YbGa5Co is a metal, with no band gap.

The band gap is 4.7 eV in strontium gallate, against 1.89 eV in Ga0.85In0.15Se.

Zinc gallium telluride (ZnGa2Te4) is a semiconductor whose band gap is 1.35 eV.

The band gap in LiGaGe2Se6 amounts to 2.64 eV.

With a band gap of 2.88 eV, Y3GaS6 is a semiconductor.

The band gap in In1.2Ga0.8HgSe4 amounts to 1.79 eV.

The band gap of Al0.8Ga0.2Sb is approximately 1.49 eV.

Ga4Fe3 is metallic, so its band gap is 0 eV.

Gallium monoarsenide (GaAs) (E_g = 1.42 eV) is a semiconductor.